Na2CuSbS3 is a semiconductor. Its band gap is about 1.8 eV.

Cobalt disulphide has a band gap of 0 eV. It is a metal.

CoNb3S6 is a metallic conductor, and has no band gap.

What is the band gap of ScRuSi? It has none, as it is a metal.